Table 6. Band gap of some solids
Material	Eg (eV)
PbTe0.5Se0.35S0.15	0.33
Eu₂MnGe₂S₆O	2.34
La₃Ge₂S₈I	3.1
TlSbS₂	1.56